Experimental results

GdPdSn (Pnma, down to 4.2 K, by magnetic susceptibility) by measurement -> magnetic order antiferromagnetic
FeBiO3 (R3c, in a G-type pattern) by measurement -> magnetic order antiferromagnetic
Na2RuO3 (C2/c, down to 1.5 K, by neutron diffraction, on a powder) by measurement -> magnetic order none
Ce3Ge6Pd20 (Fm-3m, with k = (0, 0, 1), by neutron diffraction, on a powder, at low temperature) by measurement -> magnetic order antiferromagnetic